The accepted value for the band gap of Ce6Si4S17 is approximately 2.56 eV. $E_g$(GeS0.39Se0.61) = 1.33 eV. The band gap of CuLaPbS3 (1.5 eV) is narrower than that of Li0.6Ag0.4GaS2 (3.4 eV). The conduction band of Cu2S (chalcocite) lies around 1.2 eV above its valence band. BaCeCuS3 exhibits a band gap of 1.8 eV.